Bandgap
- Pb2TiOF(SeO3)2Cl: 3.34 eV
- Pb0.8Sn0.2Te: 0.2 eV
- PbTe0.65Se0.35: 0.3 eV
- calcium orthoplumbate (Ca2PbO4): 2.94 eV
- Pb4SeBr6: 1.6 eV
- CsPbBr2Cl: 2.57 eV
- PbGeS3: 2.57 eV
- CsPbPSe4: 2.08 eV
- Pb4Pt: 0 eV
- Na8Pb2(Ge2S6)2: 2.43 eV